| Material | Band gap (eV) |
|---|---|
| CZTSe | 1.0 |
| Li0.8Zn0.2Ge1.8Ga0.2N3 | 3.54 |
| ZnSnP₁₄ | 1.6 |
| ZnS0.5Te0.5 | 2.36 |
| EuZn₂Sb₂ | 0.45 |
| Zn₄B₆O₁₃ | 5.8 |